AuAl2 is a metal, with no band gap.

Take the band gap of La3Sb4Au3 to be 0.15 eV.